| Crystal | $E_g$ (eV) |
|---|---|
| manganese monogermanide | 0 |
| GeZr3 | 0 |
| Sr2GeSe4 | 2.0 |
| EuCdGeSe4 | 2.25 |
| Pr2Rh3Ge5 | 0 |
| Mo3Ge | 0 |